As3W2
Band gap: 0 eV

Li0.2Na0.8AsSe2
Band gap: 1.57 eV

CaRbFe4As4
Band gap: 0 eV

As
Band gap: 0.3 eV